LaGaO3
Band gap: 4.4 eV

Bi2Pd(SeO3)4
Band gap: 2.06 eV

Sr2MnGe2O7
Band gap: 3.5 eV

LiIn(IO3)4
Band gap: 4.27 eV